{"formula": "VPt3 (Pm-3m): Approximate valence electron count per atom at which replacing V by Ti makes the cubic L12 structure the stable form of VPt3, in place of DO22 and long-period structures. The count is 8.75 without Ti and falls as Ti is added; the same threshold is reported for Rh-substituted Pt3V and Pd3V", "source": "measured", "value [valence electrons per atom]": 8.6}